TaPbS2 is a metallic conductor, and has no bandgap.

CsPbBr0.6Cl2.4 is a semiconductor with a bandgap of around 2.79 eV.

What is the bandgap of Sr0.25Pb1.75GeSe4? It is 1.45 eV.

CsPbBr2Cl has a 2.57 eV bandgap.

Pb3Y has a bandgap of 0 eV. It is a metal.

PbTe0.6Se0.35S0.05 has a bandgap of around 0.31 eV.

Take the bandgap of Pb2BO3Br to be 3.33 eV.

For Pb3P2S8, the bandgap is about 2.4 eV.

CsPbBr0.9Cl2.1 is known to have a bandgap of 2.72 eV.

Another example is Pb2Pd(SeO3)2Cl2, with a bandgap of 1.96 eV.